| Crystal | $E_g$ (eV) |
|---|---|
| Tl4PbSe3 | 0.34 |
| GePb4Se5 | 0.35 |
| BaPb0.75Bi0.25O3 | 0 |
| lead hexathiohypodiphosphate (Pb2P2S6) | 2.57 |
| PbTe0.55Se0.35S0.1 | 0.32 |
| Rb4Pb(PSe4)2 | 2.22 |
| CsPbBr2.1Cl0.9 | 2.47 |
| dicalcium plumbide | 0.46 |
| PbBi0.4Sb1.6Te4 | 0.16 |
| CuLaPbS3 | 1.5 |